KVO3
Band gap: 3.1 eV

DyV2BiO8
Band gap: 2.66 eV

FeOCl
Band gap: 1.9 eV

Ba2B5O9Cl
Band gap: 6.56 eV